NH4Zn2BO3Cl2 exhibits a band gap of 6.53 eV.

The conduction band of Zn2NCl lies around 3.21 eV above its valence band.

The band gap of CsPbBr0.9Cl2.1 (2.72 eV) is narrower than that of Cs2SnCl2.68Br3.32 (3.55 eV).

How wide is the band gap in Ba3FeS4Cl? It's around 1.65 eV.

The accepted value for the band gap of SrBiClO2 is around 3.5 eV.